Rb3AuP2Se8
Bandgap: 2.22 eV

Rb2HC3N3O3
Bandgap: 4.96 eV

RbMoO3(IO3)
Bandgap: 3.1 eV

Rb2TeCl6
Bandgap: 2.38 eV

RbCuZrSe3
Bandgap: 0.95 eV

RbEuAsS3
Bandgap: 2.0 eV

RbH
Bandgap: 4.91 eV

RbTiPO5
Bandgap: 3.35 eV

RbF
Bandgap: 10.3 eV

Bi2Rb
Bandgap: 0 eV